## Co1.7Mn1.3O4 (Fd-3m, cubic spinel)
Measured results
unit cell: a = 8.32 Å

## Rb2O2 (Immm)
Measured results
unit cell: a = 4.2 Å

## Ba2NdMoO6 (Fm-3m)
Measured results
unit cell: a = 8.52 Å, 15.5 Å³ per atom

## SnSe0.988Cl0.012 (Pnma)
Measured results
unit cell: a = 11.56 Å, b = 4.2 Å, c = 4.38 Å

## OsPt9 (Fm-3m)
Measured results
unit cell: a = 3.91 Å

## HfS2 (P-3m1, 1T)
Measured results
unit cell: a = 3.63 Å, c = 5.85 Å

## Gd3AlN0.905O0.10 (Pm-3m)
Measured results
unit cell: a = 4.82 Å

## K6Si2O7 (P21/c)
Measured results
unit cell: 17.0 Å³ per atom

## C2H6O4N5Cl (P-1, 150 K)
Measured results
unit cell: 9.8 Å³ per atom

## Na3NiF6 (P21/c)
Measured results
unit cell: a = 5.44 Å, b = 5.67 Å

## FeH4Ru2C6Cl6O8 (P21/c, 140 K)
Measured results
unit cell: 16.6 Å³ per atom

## C18H12 (C2/c)
Measured results
unit cell: b = 6.2 Å

## CsH5O3 (Pca21)
Measured results
unit cell: a = 13.24 Å, b = 6.75 Å, c = 9.12 Å, 11.3 Å³ per atom

## Na2Si2S5 (Cmcm)
Measured results
unit cell: a = 12.68 Å, b = 12.72 Å, c = 10.35 Å, 23.2 Å³ per atom

## NaCdPO4 (Pna21)
Measured results
unit cell: a = 10.84 Å, b = 5.05 Å, c = 6.5 Å, 12.7 Å³ per atom

## CeSc3B4O12 (R32)
Measured results
unit cell: a = 9.8 Å, c = 7.96 Å, 11.0 Å³ per atom

## SrSbF5 (Pbcm)
Measured results
unit cell: a = 4.38 Å, b = 8.85 Å, c = 11.23 Å, 15.5 Å³ per atom

## PbI2 (P3m1, 10-layer polytype)
Measured results
unit cell: c = 34.9 Å

## Zr0.8Cd0.2O2 (P42/nmc, nanostructure, 295 K)
Measured results
unit cell: a = 3.6 Å

## H8AuC6N4Cl (C2/c, 183 K)
Measured results
unit cell: 11.6 Å³ per atom

## Mo0.9W1.1Te4 (Pmn21)
Measured results
unit cell: a = 3.48 Å, b = 6.3 Å, c = 13.92 Å

## Zr0.9417Sc0.0583O1.9709 (P42/nmc, nanostructure)
Measured results
unit cell: c = 5.15 Å

## Fe3Si (Fm-3m)
Measured results
unit cell: a = 5.65 Å

## PH9C3NO3 (P21/c, 150 K)
Measured results
unit cell: 9.1 Å³ per atom

## LiP5 (Pna21)
Measured results
unit cell: a = 10.44 Å, b = 6.58 Å, c = 6.54 Å, 18.7 Å³ per atom

## C10H12Cl2CuN4O2 (P-1, 123 K)
Measured results
unit cell: a = 3.78 Å, b = 7.42 Å, c = 11.57 Å

## RbIn6Au4 (P-6m2, 293 K)
Measured results
unit cell: a = 8.08 Å, c = 4.49 Å, 23.0 Å³ per atom

## NaCrTe2 (P-3m1, powder)
Measured results
unit cell: c = 7.45 Å

## Ca0.94Y0.06F2.06 (Fm-3m, 293 K)
Measured results
unit cell: a = 5.48 Å

## NaAs3H2O9 (P-1)
Measured results
unit cell: a = 7.17 Å, b = 7.58 Å, c = 7.85 Å

## V1.2Cr0.8GaC (P63/mmc, 295 K)
Measured results
unit cell: a = 2.92 Å, c = 12.77 Å

## FeIn2S4 (Fd-3m, powder, inverse spinel, Fe/In mixed on 16d)
Measured results
unit cell: a = 10.61 Å